[experimental] SnSe (Pnma, polycrystal): Solubility limit of PbSe in orthorhombic SnSe: the largest Pb fraction x (approximate) at which polycrystalline Sn1-xPbxSe was still a single-phase solid solution: value = 0.12 Pb fraction x of the cation sites